ZnGeAs2
Band gap: 1.15 eV

Cu2ZnSn0.1Ge0.9S4
Band gap: 2.2 eV

ZnS2
Band gap: 2.7 eV

Zn0.9Mn0.1Ga2Se4
Band gap: 2.34 eV